| Crystal | Bandgap (eV) |
|---|---|
| Al23O27N5 | 6.2 |
| Au5Al2 | 0 |
| Ti2AlC | 0 |
| AlFe | 0 |